LaNiSn is a metallic conductor, and has no gap. The valence and conduction bands of Cu2NiSnSe4 are separated by 1.1 eV. YNi5 is a metal, with no gap. LaNi has no gap: it is a metal.